Ge(BiTe₂)₂ is characterized by a band gap of about 0.2 eV. TaGeSi is metallic, so its band gap is 0 eV. For Sr₃GeOSe₄, Eg = 3.52 eV. Another example is GeS0.15Se0.85, with a band gap of 1.21 eV.